The band gap in IrS₂ amounts to 0.9 eV.

Na₂Ga₂GeS₆ is a wide-gap material with a band gap of approximately 3.29 eV.

CdTm₂S₄ is known to have a band gap of approximately 2.4 eV.

The valence and conduction bands of Li₂SrSiS₄ are separated by 3.94 eV.